B₄Ir₄Tm is a metallic conductor, and has no band gap.

The band gap of CuIr₂S₄ is around 0.15 eV.

For ZrIrSb, the band gap is around 1.9 eV.

With a band gap of 0.9 eV, iridium disulphide (IrS₂) is a semiconductor.